InPd is a metal, with no energy gap. Eu₃InP₃ is characterized by an energy gap of 0.5 eV. The valence and conduction bands of Ga0.75In0.25Sb are separated by 0.5 eV. Cesium sodium indium chloride (Cs₂NaInCl₆) is characterized by an energy gap of 4.9 eV. Lithium selenoindate (LiInSe₂) has an energy gap of 2.86 eV. The energy gap in Li₂In₂SiSe₆ amounts to approximately 2.54 eV. Pt₃In₂ is metallic, so its energy gap is 0 eV. InHg is metallic, so its energy gap is 0 eV. CsInSn₂Se₆ possesses an energy gap of 1.78 eV. Tl₄PbI₆ is a semiconductor. Its energy gap is approximately 2.35 eV.